Laboratory data

Ba2ZnS3 (Pnma) by measurement -> unit cell a = 12.05 Å, b = 4.21 Å, c = 12.65 Å, 26.74 Å³ per atom
Ti2Ag2P2S11 (Pnma, 293 K) by measurement -> unit cell a = 8.522 Å, b = 6.836 Å, c = 24.142 Å, 20.68 Å³ per atom